KTaN2 is a semiconductor whose band gap is about 2.5 eV. CaMg2N2's band gap is 3.2 eV. What is the band gap of LaNi2AsN? It has none, as it is a metal. Take the band gap of NiC2(SN)2 to be 2.5 eV. The band gap is 3.4 eV in MnCN2, against 1.55 eV in Ca3N2.